Another example is Eu₃Ag₂Ge₂Se₈, with a forbidden gap of 2.0 eV.

For CdGeP₂, the forbidden gap is 1.8 eV.

Ge₂SeS has a 1.28 eV forbidden gap.

GeNb₂ is metallic, so its forbidden gap is 0 eV.

CdGeAs₂ and Cu₂EuGeS₄ have forbidden gaps of 0.53 and 2.32 eV, respectively.